The valence and conduction bands of CoTeO4 are separated by approximately 2.42 eV.

NdO is a metal, with no band gap.

The valence and conduction bands of AgIO4 are separated by 1.69 eV.

For Li2CO3, the band gap is around 7.5 eV.